Another example is K2SbF2Cl3, with a band gap of 4.01 eV.

EuAuSb is a metallic conductor, and has no band gap.

CsSbS6 is a semiconductor with a band gap of 2.25 eV.

The band gap of CeAgSb2 is 0 eV, as it is metallic.

With a band gap of about 1.2 eV, OsSbS is a semiconductor.

The accepted value for the band gap of CoSb3 is around 0.23 eV.

For ZrIrSb, E_g = 1.9 eV.

Take the band gap of Sr2InSbO6 to be approximately 4.2 eV.

The band gap of Ag3SbS3 is approximately 1.8 eV.

Ba2Sb2O2S3 is a semiconductor whose band gap is around 2.78 eV.